Values from experiment

FeSn2 (I4/mcm, against BaSnO₃, at room temperature, by Mössbauer spectroscopy, on a powder, for Sn) was studied experimentally, and its isomer shift equals 2.18 mm/s.

EuPO4 (P21/c, against EuF₃, at 77 K, by Mössbauer spectroscopy, for Eu) was studied experimentally, and its isomer shift equals 0.16 mm/s.

CsSnBr3 (Pm-3m, against SnO₂, at room temperature, by Mössbauer spectroscopy, on a powder, for Sn) was studied experimentally, and its isomer shift equals 3.9 mm/s.

As measured, SnS (Pnma, against BaSnO₃, at 80 K, by Mössbauer spectroscopy, for Sn) is found to have an isomer shift of 3.3 mm/s.

FeBO3 (R-3c, against α-iron, at room temperature, by Mössbauer spectroscopy, for Fe) was studied experimentally, and its isomer shift equals 0.398 mm/s.

As measured, SbF3 (Ama2, against InSb, by Mössbauer spectroscopy, for Sb) is found to have an isomer shift of -6.04 mm/s.